It takes 3.4 eV to lift an electron across the band gap of Cs2SnCl2.35Br3.65. What is the band gap of Ag₂SnSe₃? It is around 0.81 eV.